The bandgap in Gd₂SeO₂ amounts to 3.6 eV.

Another example is Tl₂O₃, with a bandgap of approximately 1.4 eV.